Take the band gap of Sr2MnGe2O7 to be around 3.5 eV. KSrPS4 is a wide-gap material with a band gap of about 3.92 eV. Sr2ScO3CuS possesses a band gap of approximately 3.17 eV. SrC6 is a metal (Eg = 0 eV). The band gap of Sr2GeSe4 is 2.0 eV. Tristrontium magnesium disilicate possesses a band gap of around 5.96 eV. Sr2Mg(BO3)2 has a 7.21 eV band gap. Sr2CdGe2OS6 possesses a band gap of 3.13 eV. Tl0.9In0.9Sn0.1Se2 is a semiconductor. Its band gap is 1.66 eV. For Ca3Ir4Sn13, the band gap is zero.